(K3I)SmB12(GaS4)3 exhibits a forbidden gap of around 2.35 eV. What is the forbidden gap of Li5GaSe4? It is approximately 3.2 eV. What is the forbidden gap of Ga0.917In0.083As0.079Sb0.921? It is approximately 0.62 eV. FeGa2.466Al0.534 is a narrow-gap material with a forbidden gap of 0.35 eV. It takes 1.8 eV to lift an electron across the forbidden gap of GaTe0.65Se0.35. HfV2Ga4 is a metallic conductor, and has no forbidden gap. SrGa2O4 possesses a forbidden gap of 4.7 eV. For GaCuO2 (Pna21), the forbidden gap is 1.47 eV. In0.821Ga0.179As exhibits a forbidden gap of around 0.54 eV. GaInP2 is known to have a forbidden gap of 1.9 eV.